Cs3Bi1.34Sb0.66Br9
Band gap: 2.49 eV

CsAgCl2
Band gap: 4.17 eV